Li0.016Ni0.984O has a 3.85 eV band gap. What is the band gap of Pr2TeO2? It is 2.6 eV.